Li2BiAu (F-43m) was studied experimentally, and its unit cell equals a = 6.65 Å, 18.38 Å³ per atom.